Some typical values of the bandgap are 1.03 eV for Hg0.316Cd0.684Se, 1.58 eV for Cd0.877Zn0.123Te, 1.41 eV for Cu1.85Zn0.66Cd0.44SnS4.1, 2.58 eV for BaCdGeS₄, 2.43 eV for CdGa₂Se₄, 1.43 eV for Cd₅Te₄Se, 1.15 eV for Cd(InTe₂)₂, 1.16 eV for Cd₃In₂Te₆, 1.78 eV for CsCdInTe₃ and 0.55 eV for Cd₃P₂.